AlGe2 is a metal, with no bandgap.

Sr1.3Pb0.7GeSe4 is a semiconductor with a bandgap of 1.65 eV.

With a bandgap of 2.0 eV, Sr2GeSe4 is a semiconductor.

What is the bandgap of KEuGeS4? It is 1.71 eV.

TaGe0.5Si1.5 is a metal, with no bandgap.

The conduction band of Ca2Ge7O16 lies approximately 5.5 eV above its valence band.

Take the bandgap of Ti0.77Ge0.23O2 to be 3.03 eV.

Ge13Lu3Ru4 is metallic, so its bandgap is 0 eV.

Sr2MnGe2O7 is a wide-gap material whose bandgap is 3.5 eV.

For silver metagermanate (Ag2GeO3), the bandgap is 1.8 eV.